| Material | Bandgap (eV) |
|---|---|
| PrMnO3 | 1.0 |
| Zn0.12Mn0.88Ga2Se4 | 2.65 |